Cs3Bi2I6Br3 exhibits an energy gap of 2.05 eV.

The valence and conduction bands of (TaSe4)2I are separated by approximately 0.26 eV.

E_g(Nb3Se12I) = 0.2 eV.

With an energy gap of around 1.86 eV, Bi2BrIO2 is a semiconductor.

Tl4CdI6 is known to have an energy gap of 2.8 eV.

Ag3SI (β) has an energy gap of approximately 1.11 eV.